For EuMn2P2, E_g = 0.68 eV. SrP2 is a semiconductor whose band gap is around 1.3 eV. With a band gap of 4.1 eV, K2BaP2S6 is a wide-gap material. Tricadmium diphosphide possesses a band gap of around 0.55 eV. With a band gap of around 1.1 eV, scandium phosphide (ScP) is a semiconductor. TlBiP2S6 is characterized by a band gap of around 1.81 eV.